| Material | Band gap (eV) |
|---|---|
| TlS2 | 1.4 |
| Ce2SiS5 | 2.34 |
| Ni3S2 | 0 |
| Cu0.8Ag0.2In5S8 | 1.34 |
| Cs2ZnGe3S8 | 3.32 |
| CuSbS2 | 1.5 |
| Li2Ga2GeS6 | 3.51 |
| Rb2Hg6S7 | 1.55 |
| Na2SrSiS4 | 3.87 |
| Y2O2S | 4.7 |